| Crystal | Bandgap (eV) |
|---|---|
| Pb7Bi4Se13 | 0.29 |
| Pb3Sb8S15 | 1.6 |
| SrPbO3 | 1.76 |
| Ba2PbO4 | 1.7 |